ReSeS
Band gap: 1.39 eV

Zr₅Re₂₄
Band gap: 0 eV

Hf₅Re₂₄
Band gap: 0 eV

Re₆Se₈Cl₂
Band gap: 1.58 eV

Re₆S₈Br₂
Band gap: 1.7 eV

W₃Re
Band gap: 0 eV

HfRe₂
Band gap: 0 eV

U₂RhIn₈
Band gap: 0 eV

CuRh₂S₄
Band gap: 0 eV

Bi₄Rh
Band gap: 0 eV